SrLaCuS₃
Band gap: 1.86 eV

TlBiP₂S₆
Band gap: 1.81 eV

NaSn0.5Fe0.5S2
Band gap: 1.5 eV

Pb₄SCl₆
Band gap: 2.5 eV

Cu₂ZnSiS₄
Band gap: 3.04 eV

SrCdSnS₄
Band gap: 2.05 eV